Experimental results

Researchers measured C10Mn2O10 (C2/c, 74 K) and found that its unit cell is b = 6.85 Å.
Researchers measured NaV2O5 (Pmmn) and found that its unit cell is a = 3.61 Å, b = 11.3 Å, c = 4.75 Å, 12.1 Å³ per atom.